Some typical values of the bandgap are 0 eV for LaBrC, 0 eV for lanthanum disilicide, 3.87 eV for LaTa₃O₉, 0 eV for LaMgZn₂, 0 eV for LaRhIn₅, 2.56 eV for LaSO, 1.6 eV for Ba₂LaBiO₆, 1.1 eV for lanthanum manganite (LaMnO₃), 3.6 eV for lanthanum(III) molybdate (La₂Mo₃O₁₂) and 0 eV for La₃In.